Measured properties

[experimental] HI (Fm-3m): melting point = 222.5 K
[experimental] SrTiO3 (Pm-3m, by differential thermal analysis): melting point = 2352 K
[experimental] S (P21/c): melting point = 388 K
[experimental] ZrNi (Cmcm): melting point = 1533 K
[experimental] Os (P63/mmc): melting point = 3306 K
[experimental] Na3AlF6 (Fm-3m): melting point = 1285 K
[experimental] CeZn (Pm-3m): melting point = 1098 K
[experimental] CdIn2S4 (Fd-3m): melting point = 1398 K
[experimental] WB2 (P63/mmc): melting point = 2638 K
[experimental] ZnSe (P63mc): melting point = 1798 K
[experimental] AgCl (Fm-3m): melting point = 728 K
[experimental] AlHo2 (Pnma): melting point = 1291 K